The band-gap energy is 0 eV for SrOs₄Sb₁₂, 1.82 eV for KSb₅S₈, 1.7 eV for Sb₂S₃, 1.6 eV for Pb₃Sb₈S₁₅, 0 eV for Sc₆RhTe₂ and 1.86 eV for Cu₃ScS₃.